The band gap of CsTi0.5W1.5O6 is 3.5 eV. Cs2PbI2Cl2 has a 3.04 eV band gap. It takes around 3.24 eV to lift an electron across the band gap of Cs2InP2S7. How wide is the band gap in CsPbBr1.8Cl1.2? It's about 2.53 eV. E_g(CsTe2O6) = 1.36 eV. CsCl (E_g = 8.3 eV) is an insulator.